Band gap
- ZnBi2O6: 1.8 eV
- Ba3Fe2O5Cu2S2: 1.03 eV
- NaSbO3: 3.6 eV
- Bi2Fe4O9: 2.1 eV
- PrScO3: 4.74 eV
- Cr2O3: 3.4 eV